NaAl₁₁O₁₇
Forbidden gap: 6.0 eV

Cs₂NaBiCl₆
Forbidden gap: 3.42 eV

Na₂Ta₄O₁₁
Forbidden gap: 4.3 eV

NaInS1.5Se0.5
Forbidden gap: 2.89 eV

Na₄SnS₄
Forbidden gap: 3.25 eV

NaAsS₂
Forbidden gap: 2.23 eV

K₂Na₂Sn₃S₈
Forbidden gap: 2.38 eV

Na₃PS₄
Forbidden gap: 4.05 eV

NaF
Forbidden gap: 11.5 eV

NaYbSe₂
Forbidden gap: 1.9 eV